PbGa₂GeS₆
Band gap: 2.37 eV

copper aluminum disulfide
Band gap: 3.5 eV

nickel antimony sulfide
Band gap: 0 eV

MoWS₄
Band gap: 1.4 eV

calcium monosulfide (CaS)
Band gap: 4.4 eV

Ce₃Br(SiS₄)₂
Band gap: 2.82 eV

K₃Cu₃Th₂S₇
Band gap: 2.49 eV

KSb₅S₈
Band gap: 1.82 eV

palladium(II) sulfide (PdS)
Band gap: 1.6 eV

LaS1.86Se0.14
Band gap: 2.5 eV